The valence and conduction bands of Eu4O4Se3 are separated by approximately 1.26 eV.

Take the forbidden gap of KEuPSe4 to be approximately 1.88 eV.

The forbidden gap in cesium europium trichloride amounts to 2.91 eV.

The valence and conduction bands of EuCu2SiS4 are separated by 2.36 eV.

It takes approximately 7.9 eV to lift an electron across the forbidden gap of Ca0.999Eu0.001MgSi2O6.

EuZn2Sb2 and Eu2ZnGe2S6O have forbidden gaps of 0.45 and 2.35 eV, respectively.

Take the forbidden gap of ZnEuGeS4 to be approximately 2.26 eV.

Ba0.999Eu0.001ClI possesses a forbidden gap of 6.26 eV.

Europium has no forbidden gap: it is a metal.